Table 7. Gap of some solids
Material	Eg (eV)
Sn3PO4F3	4.31
antimony trifluoride (SbF3)	4.3
Na3Sn2ClF6	3.88
Sr2SnSe3F2	2.24
rubidium fluoride	10.3
K3WO3F3	4.3
SnI2(O3F)2	4.08
thorium nitride fluoride (ThNF)	3.0
PrSF	2.6
lithium strontium aluminum fluoride (LiSrAlF6)	10.4